Measured properties

NiH16C12S8O2 (P-1, 150 K) by measurement -> unit cell 12.35 Å³ per atom
Ta (P-421m) by measurement -> unit cell a = 10.184 Å, c = 5.306 Å, 18.34 Å³ per atom
NdCoO3 (Pnma, powder, 295 K) by measurement -> unit cell a = 5.337 Å, b = 7.544 Å, c = 5.346 Å
MgH4N2 (I41/acd) by measurement -> unit cell a = 10.37 Å, c = 20.15 Å, 9.67 Å³ per atom